| Material | $E_g$ (eV) |
|---|---|
| cadmium germanium diarsenide (CdGeAs2) | 0.53 |
| CoGeTe | 0.6 |
| Y3Ru4Ge13 | 0 |
| ScPdGe | 0 |
| Mn3Ge | 0 |
| Pb0.88Ge0.12Se | 0.28 |